The conduction band of Tl4PbI6 lies 2.35 eV above its valence band.

The accepted value for the band gap of Tl2Sn(AsS3)2 is 1.68 eV.

With a band gap of 1.3 eV, Tl2SnSe3 is a semiconductor.

Tl5Te3 is a metal, with no band gap.

The band gap of Tl2Au4S3 is around 1.63 eV.

The conduction band of Tl2GeSe3 lies 1.7 eV above its valence band.

Consider Tl2TeI6, which has a band gap of about 1.47 eV.

Tl7Sb2 is a metallic conductor, and has no band gap.

The band gap in Tl4PbTe3 amounts to approximately 0.19 eV.

For TlMo6S8, the band gap is zero.